What is the band gap of AsP? It is approximately 0.23 eV.

Zinc silicon diarsenide (ZnSiAs₂) and GaP0.5As0.5 have band gaps of 1.7 and 2.03 eV, respectively.

Chromium monoarsenide is a metal, with no band gap.

For Pb₉As₄S₁₅, the band gap is 1.6 eV.

SrPt₂As₂ is metallic, so its band gap is 0 eV.